Sr2GeGa2S6O is characterized by a bandgap of 3.15 eV.

What is the bandgap of UCoGa? It has none, as it is a metal.

URuGa has a bandgap of 0 eV. It is a metal.

Consider Al0.8Ga0.2Sb, which has a bandgap of approximately 1.49 eV.

The bandgap of Ga0.997B0.003Se is 1.96 eV.

Take the bandgap of FeGa2.634Al0.366 to be 0.4 eV.